For Li0.95Zn0.05Ge1.95Ga0.05N3, $E_g$ = 3.81 eV.

BeGeN2 has a bandgap of around 4.9 eV.

What is the bandgap of Mo0.8Rh0.2? It has none, as it is a metal.

Mo6S8 is a metal, with no bandgap.

Cesium molybdenyl iodate possesses a bandgap of about 3.1 eV.

What is the bandgap of Mo6Te6I2? It has none, as it is a metal.

NdMo6S8 is a metal, with no bandgap.

For NaAl(MoO4)2, the bandgap is about 4.5 eV.

What is the bandgap of GdMo6Se8? It has none, as it is a metal.

MoVC has no bandgap: it is a metal.